For Y3Al5O12, the band gap is approximately 6.5 eV. Take the band gap of CaFeOS to be 1.43 eV. MnO has a 3.6 eV band gap. The conduction band of CdTeO3 lies around 3.9 eV above its valence band. Eg(Li0.031Ni0.969O) = 3.84 eV. For Ag2Mo2O7, the band gap is 2.63 eV.